Experimental results

According to lab measurements, BaTiO3 (P4mm, film, at 1550 nm, tetragonal perovskite, in the basal plane, 300 K) has a refractive index of 2.33.

In the laboratory, CaClF (P4/nmm, at 589 nm, along c) shows a refractive index of 1.635.

In the laboratory, InAs (F-43m, at 5000 nm) shows a refractive index of 3.46.

In the laboratory, Ge (Fd-3m, at 9720 nm, 300 K) shows a refractive index of 4.0034.

In the laboratory, KBF4 (Pnma, at 589 nm, middle principal value) shows a refractive index of 1.3245.

According to lab measurements, GaAs (F-43m, at 1652 nm, 295 K) has a refractive index of 3.366.

According to lab measurements, CdS (P63mc, at 589.3 nm, along c) has a refractive index of 2.53.

According to lab measurements, NH6PO4 (I-42d, powder, at 589 nm, in the basal plane) has a refractive index of 1.529.

According to lab measurements, LiNaSO4 (P31c, powder, at 589 nm, in the basal plane) has a refractive index of 1.491.

According to lab measurements, KTa0.61Nb0.39O3 (Pm-3m, at 633 nm) has a refractive index of 2.2717.

In the laboratory, TlInSe2 (I4/mcm, at 1150 nm, along c) shows a refractive index of 3.26.

According to lab measurements, RbNiCl3 (P63/mmc, at 589 nm, in the basal plane) has a refractive index of 1.693.

In the laboratory, RbMnF3 (Pm-3m, powder, at 589 nm) shows a refractive index of 1.483.

According to lab measurements, ZnSO4 (Pnma, at 589 nm, least principal value) has a refractive index of 1.658.

In the laboratory, ZnAl2O4 (Fd-3m, at 589 nm) shows a refractive index of 1.805.

According to lab measurements, KNbO3 (Amm2, at 846 nm, least principal value) has a refractive index of 2.13.

In the laboratory, TiO2 (P42/mnm, at 2000 nm, in the basal plane) shows a refractive index of 2.4238.

In the laboratory, CsAlTiO4 (Imma, at 589 nm, middle principal value) shows a refractive index of 1.725.

According to lab measurements, LiFePHO5 (P-1, at 589 nm, least principal value) has a refractive index of 1.795.

In the laboratory, CsI (Pm-3m, at 589.3 nm) shows a refractive index of 1.7876.

According to lab measurements, BAs (F-43m, at 778 nm) has a refractive index of 3.02.

In the laboratory, AlPO4 (P3121, powder, at 589 nm, along c) shows a refractive index of 1.53.

According to lab measurements, CaNb2O6 (Pbcn, along c) has a refractive index of 2.19.

According to lab measurements, K2Ca2S3O12 (P212121, powder, at 589 nm, greatest principal value) has a refractive index of 1.527.

According to lab measurements, C (Fd-3m, at 600 nm, diamond cubic) has a refractive index of 2.414.

In the laboratory, Ba5P3O12Cl (P63/m, at 589 nm, along c) shows a refractive index of 1.694.

In the laboratory, PbTiO3 (P4mm, film, 35.5 nm, at 633 nm, perovskite, 300 K) shows a refractive index of 2.56.

In the laboratory, Tl3AsSe3 (R3m, at 1553 nm, along c) shows a refractive index of 3.248.

In the laboratory, Hg2Br2 (I4/mmm, at 632.8 nm, along c) shows a refractive index of 2.9818.

In the laboratory, Al0.998Fe0.002HO2 (Cmcm, at 589 nm, least principal value) shows a refractive index of 1.648.

In the laboratory, AgCl (Fm-3m, at 1500 nm, 297 K) shows a refractive index of 2.0105.

In the laboratory, ZnSO11H14 (P212121, powder, at 589 nm, greatest principal value) shows a refractive index of 1.485.